Some typical values of the band-gap energy are 0 eV for Cr2B5, 0 eV for CrTa3S6, 0 eV for chromium germanium carbide (Cr2GeC), 0 eV for trichromium dicarbide, 0.9 eV for CuSnCrS4, 0 eV for Cr3B4, 0 eV for CrFeAs, 1.8 eV for silver(I) chromate (Ag2CrO4), 0.84 eV for mercury chromium selenide (HgCr2Se4) and 2.3 eV for CsSn0.28Ge0.72Br3.